Some typical values of the bandgap are 0 eV for AuSn2, 2.22 eV for Rb3AuP2Se8, 1.95 eV for RbPAuSe3, 0.52 eV for CuAuSe4, 2.5 eV for CsAu, 1.96 eV for Ga0.995B0.005Se, 2.09 eV for B4.3C, 0 eV for Nb2B5, 0 eV for V3B2 and 0 eV for HoNi2B2C.